Some typical values of the energy gap are 3.79 eV for thorium nitride chloride and 2.6 eV for Hg3Te2UCl6.